Experimental results

formula & method & magnetic order \\
\hline
CeAlPd (P-62m, incommensurate, with k = (1/2, 0, 0.35), at low temperature) & experiment & antiferromagnetic \\
SmCo2Ge2 (I4/mmm, of the Sm moments, down to 1.8 K, by magnetisation and specific heat, on a single crystal, for Sm) & experiment & antiferromagnetic \\
EuIrGe3 (I4mm, of the Eu moments, cycloidal, with k = (0.012, 0.012, 0.8), at 2.4 K, by resonant x-ray diffraction, on a single crystal, for Eu) & experiment & antiferromagnetic \\
HoIr2Si2 (I4/mmm, ThCr2Si2-type tetragonal) & experiment & antiferromagnetic \\
Gd2Pd2Pb (P4/mbm) & experiment & antiferromagnetic \\
Ho2Pd2Pb (P4/mbm, down to 2 K, by magnetic susceptibility, on a polycrystal) & experiment & antiferromagnetic \\
Au4Mn (I4/m, tetragonal Ni4Mo-type) & experiment & ferromagnetic \\
FeTi2S4 (C2/m, of the Fe moments, down to 4 K, by magnetisation and magnetoresistance, on a polycrystal, for Fe) & experiment & antiferromagnetic \\
Be13Gd (Fm-3c, in a spiral that propagates along c, by neutron diffraction, at low temperature) & experiment & antiferromagnetic \\
SmTiGe (P4/nmm, of the Sm moments, by magnetic susceptibility, for Sm) & experiment & antiferromagnetic \\
EuCuSb (P63/mmc, of the Eu moments, with up-up-down-down and helical phases coexisting, at 3 K, by neutron diffraction, on a single crystal, for Eu) & experiment & antiferromagnetic \\
La0.67Sr0.33MnO3 (R-3c, ceramic, rhombohedral perovskite) & experiment & ferromagnetic \\
MoF3 (R-3c, in a G-type pattern, at low temperature) & experiment & antiferromagnetic \\
TbRhIn5 (P4/mmm, tetragonal HoCoGa5-type, 20 K) & experiment & antiferromagnetic \\
Tb0.6Y0.4RhIn5 (P4/mmm, tetragonal HoCoGa5-type, 3 K) & experiment & antiferromagnetic \\
CeNi5 (P6/mmm) & experiment & none \\